Ag3AuTe2
Band-gap energy: 0.58 eV

CsAgTeS3
Band-gap energy: 2.4 eV

NaAg2
Band-gap energy: 0 eV

Sr3AlSb3
Band-gap energy: 0.7 eV

AgAlSe2
Band-gap energy: 2.55 eV

V5Al8
Band-gap energy: 0 eV

Ca3Al2Ge3O12
Band-gap energy: 6.0 eV

UAl3
Band-gap energy: 0 eV

TiAl
Band-gap energy: 0 eV

CuAlCl4
Band-gap energy: 4.39 eV